| Material | Band-gap energy (eV) |
|---|---|
| Tm₂S₃ | 2.43 |
| CoTa₃S₆ | 0 |
| CdHgC₄(SN)₄ | 3.27 |
| Cu2GeS1.2Se1.8 | 1.26 |
| Tl₂Sn₂S₅ | 1.17 |
| LiMo₆S₈ | 0 |
| CaS | 4.4 |
| PbGeS₃ | 2.57 |
| BiSI | 1.63 |
| Ag₆PS₅Br | 1.95 |